cadmium orthogermanate
Energy gap: 3.15 eV

CsCdInTe3
Energy gap: 1.78 eV

SrCd2P2
Energy gap: 1.29 eV

Cu2CdGeS2.4Se1.6
Energy gap: 1.75 eV